E_g(Pb3.0SBr1.2I2.8) = 2.26 eV.

Pb0.91Ge0.09Se is known to have a band gap of about 0.28 eV.

The band gap of Pb9Sb8S21 is about 1.5 eV.

The conduction band of lead dibromide lies about 4.23 eV above its valence band.

The accepted value for the band gap of Cu2PbGeS4 is 1.55 eV.

Pb2V3Se5O18 is known to have a band gap of around 3.14 eV.